The bandgap in Ag₂ZnGeS₄ amounts to 2.5 eV.

Cr₃Ge has a bandgap of 0 eV. It is a metal.

What is the bandgap of GeV₄S₈ (F-43m)? It is approximately 0.3 eV.

Ge0.8Si0.2 (Eg = 0.86 eV) is a semiconductor.

The conduction band of Cu₂GeSe₃ lies 0.78 eV above its valence band.

HfGe has a bandgap of 0 eV. It is a metal.

SrCdGeS₄ (Eg = 2.6 eV) is a semiconductor.

SrGe₂O₃S₂ exhibits a bandgap of 3.73 eV.

The conduction band of Ag0.5Ga0.5Ge0.5Se2 lies 1.86 eV above its valence band.

La₃Pd₄Ge₄ has a bandgap of 0 eV. It is a metal.